Take the band gap of Cs₂NaScI₆ to be approximately 3.1 eV. Cs₂NaFeCl₆ has a 2.07 eV band gap. Take the band gap of NaBr to be approximately 7.5 eV. $E_g$(Na₂Ta₄O₁₁) = 4.3 eV. NaB₃P₂S₁₀ exhibits a band gap of around 3.42 eV. For Na₄SnS₄, $E_g$ = 3.25 eV. NaSnAs has a 0.65 eV band gap. What is the band gap of Na₈Sn₂(Ge₂S₆)₂? It is around 2.06 eV. With a band gap of 1.1 eV, Na₃Sb is a semiconductor. The conduction band of Na₃Sn₂ClF₆ lies 3.88 eV above its valence band.